AlNiU is a metal (E_g = 0 eV).

What is the band gap of NiWO4? It is 2.97 eV.

How wide is the band gap in Ne? It's 21.58 eV.

NdInO3 and Nd2SO2 have band gaps of 4.13 and 4.28 eV, respectively.

NdSe has a band gap of 0 eV. It is a metal.